| Compound | Eg (eV) |
|---|---|
| Cu3Cd2In3S8 | 1.43 |
| CdSe0.4Te0.6 | 1.4 |
| Cd2Ta2O7 | 3.35 |
| CdCl2 | 6.4 |
| Hg0.316Cd0.684Se | 1.03 |
| Cd0.9482Zn0.0518Te | 1.54 |